CsGaS₃ is known to have a band gap of around 2.78 eV.

Ni₃Ga is metallic, so its band gap is 0 eV.

Cu0.675Ga0.62Ge0.365S2 ($E_g$ = 2.24 eV) is a semiconductor.

AgGaGe₂Se₆'s band gap is 2.15 eV.

For strontium gallate (SrGa₂O₄), the band gap is 4.7 eV.

Ca₂GeGa₂S₆O has a band gap of 3.15 eV.

In1.2Ga0.8HgSe4 ($E_g$ = 1.79 eV) is a semiconductor.

CuGaSnSe₄ is a semiconductor whose band gap is around 1.42 eV.

Cadmium gallium sulfide (CdGa₂S₄) possesses a band gap of 3.44 eV.

Ga0.4In1.6Se3 ($E_g$ = 2.04 eV) is a semiconductor.